Values from experiment

- CdTe (F-43m, film, zincblende, biaxially strained, 14 K): heavy-hole transition, linear fit 0-20 kbar: value (measured) 7.17 meV/kbar
- SnS (Pnma, 295 K): Hydrostatic pressure coefficient dE/dP of the direct gap seen with light polarised along the source's in-layer a axis, 295 K, up to 40 kbar; negative means the gap narrows under compression: value (measured) -8.3 meV/kbar
- AgGaSe2 (I-42d): Hydrostatic pressure coefficient of the band gap of AgGaSe2 at room temperature, dEg/dP; positive means the gap widens under compression: value (measured) 5.1 meV/kbar
- Si (Fd-3m): Hydrostatic-pressure coefficient dEg/dP of the fundamental indirect band gap of bulk crystalline Si; negative means the gap narrows under compression (±0.06): value (measured) -1.41 meV/kbar
- InN (P63mc): Slope of the band gap (absorption edge) with hydrostatic pressure, dEg/dP (positive: the gap widens on compression): value (measured) 3 meV/kbar
- WS2 (P63/mmc): Hydrostatic pressure coefficient dE/dP of the B exciton (the higher, split-off direct transition at K, not the indirect fundamental gap) of bulk 2H-WS2, at room temperature and below 20 kbar; positive means the energy rises with pressure; uncertainty 0.1 meV/kbar: value (measured) 4.1 meV/kbar
- AlSb (F-43m): Pressure coefficient dEg/dP of the fundamental (indirect) band gap of zinc-blende AlSb under hydrostatic pressure; negative means the gap narrows on compression: value (measured) -4.2 meV/kbar